PbSbO2Br
Bandgap: 2.67 eV

KClO4
Bandgap: 6.0 eV

Na2La2Ti3O10
Bandgap: 3.5 eV

K2Ti6O13
Bandgap: 3.5 eV

K3Ta3Si2O13
Bandgap: 4.1 eV

NaAl11O17
Bandgap: 6.0 eV